The valence and conduction bands of Fe2GeS4 are separated by 1.36 eV. NdFeO3 possesses an energy gap of around 2.06 eV. GeFe2O4 is characterized by an energy gap of approximately 2.3 eV. YbFeO3 (E_g = 2.1 eV) is a semiconductor. FeNiSb6 is known to have an energy gap of 0.16 eV. TlFeTe2 is known to have an energy gap of about 0.42 eV.